Reported measurements

formula	unit cell (lab-measured)
Ti3Sb (I4/mcm)	a = 10.465 Å, c = 5.264 Å
PdSi (Pnma, powder)	a = 5.65 Å, b = 3.4 Å, c = 6.15 Å
KMg0.9Li0.1F2.9 (Pm-3m, doped, cubic perovskite)	a = 3.989 Å
Nb3I8 (R-3m)	a = 7.6 Å, c = 41.715 Å, 31.62 Å³ per atom
MnH6C4O6 (P212121, 173 K)	a = 7.988 Å, b = 8.998 Å, c = 9.029 Å, 9.54 Å³ per atom
TmTl (Pm-3m)	a = 3.828 Å, 28.05 Å³ per atom
BaU11Ge2O38 (P-31c, 296 K)	a = 10.201 Å, c = 17.157 Å, 14.87 Å³ per atom
NaBC4O8 (Cmcm, 295 K)	a = 8.128 Å, b = 10.34 Å, c = 7.821 Å, 11.74 Å³ per atom
CaCuSi4O10 (P4/ncc)	a = 7.314 Å, c = 15.168 Å, 12.68 Å³ per atom
MnAgPO4 (P-1)	a = 5.695 Å
HgCN2 (P21/c)	15.25 Å³ per atom
BH5C5NOF3 (P-1, 93 K)	10.15 Å³ per atom
C27H22N2O (P-1, 110 K)	a = 7.498 Å, b = 10.505 Å, c = 12.782 Å
NaOsF6 (R-3, powder)	a = 5.37 Å, c = 14.7 Å
HgPd (P4/mmm)	a = 3.026 Å, c = 3.702 Å
C30H18Cd3O23 (C2, 293 K)	13.62 Å³ per atom
BiSBr (Pnma, powder)	a = 8.155 Å, b = 4.064 Å, c = 9.86 Å
Zn0.99Al0.01O (P63mc, doped, wurtzite)	a = 3.253 Å, c = 5.213 Å
KSrCO3F (P-6m2, 293 K)	a = 5.26 Å, c = 4.696 Å, 16.07 Å³ per atom
Dy5Ga3 (I4/mcm)	a = 7.642 Å, c = 13.91 Å, 25.39 Å³ per atom
Ca3.35Tb0.65Bi3 (I-43d, cubic anti-Th3P4, 200 K)	a = 9.571 Å
Ni4Sb8.2Sn3.8 (Im-3)	a = 9.107 Å
K(CoS)2 (I4/mmm, powder)	a = 3.729 Å
LiH2C2O3 (C2221, 120 K)	a = 5.58 Å, b = 9.105 Å, c = 12.018 Å, 9.54 Å³ per atom
Cs3NdMo3O12 (Pnma)	a = 9.177 Å, b = 6.363 Å, c = 25.842 Å, 19.86 Å³ per atom
PrInCu2 (Fm-3m)	a = 6.771 Å
ErMgSn (I4/mmm, powder)	a = 4.344 Å, c = 15.74 Å
Nd3Ni2B2N3 (I4/mmm, powder, 295 K)	a = 3.595 Å, c = 20.486 Å
C5H3Se (P-1, 298 K)	12.25 Å³ per atom
EuRh2 (Fd-3m)	a = 7.522 Å, 17.73 Å³ per atom
HfGe (Pnma, polycrystal)	a = 7.066 Å
Ca1.99Eu2.01In3Ge4 (C2/m, 200 K)	a = 16.987 Å, b = 4.548 Å, c = 7.526 Å